| Material | Band-gap energy (eV) |
|---|---|
| chromium sulfur bromide (CrSBr) | 1.5 |
| CuCr2Se4 | 0 |
| silver chromium diselenide | 0.5 |
| chromium antimony triselenide | 0.7 |